For lithium magnesium nitride (LiMgN), Eg = 3.3 eV. Mn0.55Zn0.45GeN2 possesses a forbidden gap of 2.6 eV.